Bandgap
- Na3In2P3: 1.27 eV
- AgIn5S8: 1.8 eV
- InI3 (P21/c): 2.71 eV
- Ba3In2Cu2Se2O5: 1.32 eV